Experimental results

formula & method & magnetic order \\
\hline
NdMnSi (P4/nmm, of the Mn moments, with both the Mn and the Nd moments ordered, by neutron scattering, for Mn) & experiment & antiferromagnetic \\
PrCuSi (P63/mmc, by magnetic susceptibility, at low temperature) & experiment & antiferromagnetic \\
Gd2InNi2 (Cmmm, of the Gd moments, down to 1.9 K, by magnetic and heat-capacity measurements, for Gd) & experiment & antiferromagnetic \\
NpSe (Fm-3m) & experiment & antiferromagnetic \\
Ca(FeSb3)4 (Im-3, down to 2 K, by magnetisation measurements) & experiment & none \\
Ti2Co (Fd-3m, by magnetisation measurements, on a single crystal) & experiment & none \\
RbFe2Se3 (Cmcm, in stripes, with ferromagnetic rungs and antiferromagnetic legs, at 5 K, by neutron scattering, on a powder) & experiment & antiferromagnetic \\
Al3CuNd (I4mm, in an incommensurate pattern with two propagation vectors, by neutron diffraction, on a powder, at low temperature) & experiment & antiferromagnetic \\
NdTiGe (P4/nmm, of the Nd moments, by magnetic susceptibility, at low temperature, for Nd) & experiment & antiferromagnetic \\
B6Co12Tm (R-3m) & experiment & ferrimagnetic \\
PrFeAsO (Cmme, powder, orthorhombic low-temperature phase, 5 K) & experiment & antiferromagnetic \\
Ce2CoIn8 (P4/mmm, paramagnetic down to its superconducting transition at 0.4 K) & experiment & none \\
YV6Sn6 (P6/mmm, down to 2 K, by magnetisation measurements, on a single crystal) & experiment & none \\
FeCu2GeSe4 (I-42m, down to 2 K, by magnetic susceptibility, on a polycrystal) & experiment & antiferromagnetic \\
VFeMoO7 (P-1, of the Fe moments, at 4 K, by neutron diffraction, for Fe) & experiment & antiferromagnetic \\
EuAl4 (Immm, orthorhombically distorted BaAl4 type, magnetic phase I, 5 K) & experiment & antiferromagnetic \\
BaMn2P2 (I4/mmm, in a collinear Néel-type pattern, down to 2 K, by magnetic susceptibility, on a single crystal) & experiment & antiferromagnetic \\
Yb2Sn2O7 (Fd-3m, with moments slightly splayed about a fourfold axis, at 0.052 K, by neutron diffraction, on a powder) & experiment & ferromagnetic \\
FePO4 (Pnma, at 2 K, by neutron diffraction, on a powder) & experiment & antiferromagnetic \\
MnMoO4 (C2/m, at 5.5 K, by neutron diffraction, on a powder) & experiment & antiferromagnetic \\
Al3CuPr (I4mm, down to 1.5 K, by neutron diffraction, on a powder) & experiment & none \\
C3Cr2Dy2 (C2/m, of the Dy moments, collinear, by neutron diffraction, on a powder, at low temperature, for Dy) & experiment & antiferromagnetic \\
Fe2GeO4 (Fd-3m, an incommensurate amplitude wave, k near (2/3, 2/3, 0), at 2 K, by neutron diffraction, on a powder) & experiment & antiferromagnetic \\
Gd3Fe5O12 (Ia-3d) & experiment & ferrimagnetic \\